Experimental results

Task: give the experimental result for TlI (Cmcm).
Answer: unit cell a = 4.582 Å, b = 12.92 Å, c = 5.251 Å, 38.86 Å³ per atom

Q: What unit cell has been measured for CeAlGe (I41md, LaPtSi-type tetragonal, 250 K)?
A: a = 4.292 Å, c = 14.75 Å.

Q: What unit cell has been measured for CeFeAsO (P4/nmm, powder)?
A: c = 8.641 Å.

Q: What unit cell has been measured for SiO2 (P41212, 295 K)?
A: a = 4.972 Å, c = 6.922 Å.

Task: give the experimental result for UCu2Si2 (I4/mmm).
Answer: unit cell a = 3.981 Å, c = 9.939 Å, 15.75 Å³ per atom

Q: What unit cell has been measured for CdH12C3I4N2 (P21/c, 83 K)?
A: 15.60 Å³ per atom.

Task: give the experimental result for SrAlH5 (Pbcm).
Answer: unit cell a = 4.623 Å, b = 12.621 Å, c = 5.032 Å, 10.49 Å³ per atom

Task: give the experimental result for SnS (Pnma, nanostructure).
Answer: unit cell a = 11.199 Å, b = 3.989 Å, c = 4.33 Å